The valence and conduction bands of Sb4Br2O5 are separated by approximately 3.4 eV. The valence and conduction bands of Pb0.67La0.22TiO3 are separated by 3.26 eV. BiFeWO6 possesses an energy gap of 2.35 eV. In2O3(ZnO)3 possesses an energy gap of 2.6 eV. The energy gap in NaMnPO4 amounts to 5.18 eV. The energy gap of Sr2FeMoO6 is 0 eV, as it is metallic. LaMg0.6667Ta0.3333O3 is known to have an energy gap of around 4.6 eV. BaB2O4 has a 6.2 eV energy gap. (Al0.17Ga0.83)2O3's energy gap is 4.98 eV. Consider Hg2Nb2O7, which has an energy gap of around 1.8 eV.